Experimental results

## FeRh (Pm-3m, film): Tetragonal ratio c/a of antiferromagnetic FeRh at room temperature under biaxial compression in the (001) plane to a = 2.980 A (out-of-plane c = 3.004 A)
Experimental results
value: 1.008 1

## Al0.3Fe0.7OOH (Pmn21, delta-AlOOH type): K' from third-order Birch-Murnaghan fit
Experimental results
value: 4.04 1